By experiment, one obtains for Ta5N6 (P63/mcm) a unit cell of a = 5.18 Å, c = 10.35 Å, 10.9 Å³ per atom.

Measurements on TiGaFe2 (Fm-3m) yield a unit cell of a = 5.85 Å, 12.5 Å³ per atom.